| Material | Gap (eV) |
|---|---|
| zirconium monogermanide (ZrGe) | 0 |
| LiGe2N3 | 4.16 |
| LaPd2Ge2 | 0 |
| Li2CdGeSe4 | 2.5 |
| Ge3Rh5 | 0 |
| Ge5Ir3La2 | 0 |
| ZnGa2GeN4 | 3.02 |
| Ge5La | 0 |
| germanium phosphide (GeP) | 0.9 |
| Hf2Ge | 0 |